Reported measurements

formula	work function (measured) [eV]
Ag (Fm-3m, (111) face)	4.53
In2O3 (Ia-3, film, 24 nm)	4.3
CH6NSnI3 (Pm-3m, film)	4.7
K (Im-3m, film, 31.5 nm, 80 K)	2.53